The band gap in Cu₃V₂O₈ amounts to 2.0 eV.

Cu₂ZnGeSe₄ has a band gap of 1.63 eV.

Cu is metallic, so its band gap is 0 eV.

E_g(Cu₆GeWSe₈) = 1.59 eV.

The band gap in Cu₆PS₅Br amounts to 2.2 eV.

CsSnBrCl₂ is characterized by a band gap of about 2.42 eV.

Cs₂LiVO₄ is a wide-gap material whose band gap is 3.7 eV.

For Cs₂Ga₂S₅, E_g = 2.91 eV.

The valence and conduction bands of CsYbZnS₃ are separated by around 2.61 eV.

CsHgGdSe₃ is characterized by a band gap of 2.54 eV.